Experimental results

formula, source, value [1]
"In (I4/mmm, powder, 78 K): axial ratio c/a of the face-centred tetragonal cell (1 for fcc) at 78 K, in In with 13 at.% Sn, the maximum reached in the solid solution", measured, 1.116